| Compound | Bandgap (eV) |
|---|---|
| Na3BiO4 | 2.61 |
| Hg3Bi2S2Cl8 | 3.26 |